Measured properties

UO2 (Fm-3m, on annealed sintered disks) was studied experimentally, and its positron lifetime equals 169 ps.
Ni (Fm-3m, at room temperature, on an annealed foil) was studied experimentally, and its positron lifetime equals 106 ps.
As measured, PbSe (Fm-3m) is found to have a positron lifetime of 220 ps.